Table 8. Band gap of some solids
Material	E_g (eV)
Sn4Ir	0
LiGa2Ir	0